AmI2 (P21/c) | measured | unit cell 41.68 Å³ per atom
CeGeAu (P63mc) | measured | unit cell a = 4.46 Å, c = 7.936 Å, 22.79 Å³ per atom
NbRh (Pmma) | measured | unit cell a = 4.51 Å, b = 2.813 Å, c = 4.808 Å, 15.25 Å³ per atom
Ta2Cr3Ga (P63/mmc) | measured | unit cell a = 4.967 Å
Cs2WO1.3Cl4.7 (Fm-3m) | measured | unit cell a = 10.232 Å
Cu2SnS2.4Se0.6 (Cc) | measured | unit cell a = 6.67 Å
EuMnAsF (P4/nmm, powder, ZrCuSiAs-type (1111) tetragonal, 1.5 K) | measured | unit cell a = 4.106 Å, c = 9.045 Å
K2Mg2Be3F12 (P213) | measured | unit cell a = 9.875 Å, 12.67 Å³ per atom
C4H12Cl2PtS2 (P21/c, powder, 295 K) | measured | unit cell b = 6.035 Å
Cr0.45Pt0.55Te2 (P-3m1) | measured | unit cell a = 3.965 Å
NdCoO3 (Pnma, powder, orthorhombic perovskite, Pnma setting, 300 K) | measured | unit cell a = 5.335 Å, b = 7.552 Å, c = 5.348 Å
PrAu2Si2 (I4/mmm, powder, ThCr2Si2-type tetragonal, 300 K) | measured | unit cell a = 4.306 Å, c = 10.223 Å
Sr2YIrO6 (P21/c, powder, monoclinic double perovskite, P21/n setting) | measured | unit cell c = 8.181 Å
Pd5CdSe (P4/mmm, powder) | measured | unit cell a = 4.006 Å, c = 7.005 Å
NiH12C4S2N6 (P21/c, 150 K) | measured | unit cell 9.42 Å³ per atom
CsCuS2Se2 (P212121) | measured | unit cell a = 5.439 Å, b = 8.878 Å, c = 13.762 Å
YbGa4 (C2/m, 293 K) | measured | unit cell 19.96 Å³ per atom
NaVS2O8 (C2/m, 293 K) | measured | unit cell 12.30 Å³ per atom
C8H13NO2 (P21, 193 K) | measured | unit cell 8.90 Å³ per atom
BaLaFe2O5.91 (Pm-3m, 5 K) | measured | unit cell a = 3.927 Å
LuAuSi (P-6m2) | measured | unit cell a = 4.267 Å
TiAs2O7 (P21/c, 298 K) | measured | unit cell 13.49 Å³ per atom
C5H7O3N (Fdd2, 294 K) | measured | unit cell a = 18.212 Å, b = 18.318 Å, c = 7.533 Å, 9.82 Å³ per atom
CrAg2O4 (Pnma) | measured | unit cell a = 10.063 Å, b = 7.029 Å, c = 5.54 Å, 13.99 Å³ per atom
C5FeO5 (C2/c) | measured | unit cell a = 11.71 Å, b = 6.8 Å, c = 9.28 Å
La2Pb2O7 (Fd-3m, powder) | measured | unit cell a = 10.968 Å
C6H7O2N2Br (Fdd2, 293 K) | measured | unit cell a = 20.625 Å, b = 30.408 Å, c = 5.08 Å, 11.06 Å³ per atom
Mn3IrN (Pm-3m) | measured | unit cell a = 3.913 Å
Pb2CrO5 (C2/m, powder) | measured | unit cell a = 14.018 Å, b = 5.683 Å, c = 7.143 Å
Li8N2Se (I41md, powder, 293 K) | measured | unit cell a = 7.059 Å, c = 10.006 Å
Ba3Y2.998Lu0.999Bi0.003O9 (R3) | measured | unit cell c = 25.08 Å
HfGe2 (Cmcm) | measured | unit cell a = 3.815 Å, b = 15.004 Å, c = 3.78 Å, 18.03 Å³ per atom